Measured properties

## C3H7NO2S (P212121, powder, UV transmission in KBr pellet)
Measured results
optical gap: 4.68 eV

## GaSe (P-6m2, film, 2 layers, photoluminescence)
Measured results
optical gap: 2.4 eV